GaPt has no band gap: it is a metal.

UPt4Au is a metal, with no band gap.

GePt is a metallic conductor, and has no band gap.

PuPt2In7 is a metallic conductor, and has no band gap.

Take the band gap of cesium hexabromoplatinate(IV) (Cs2PtBr6) to be 1.88 eV.

PtZr is a metal, with no band gap.